Table 1. Band gap of some solids
Material	E_g (eV)
SrPd2As2	0
SrPd3O4	0.22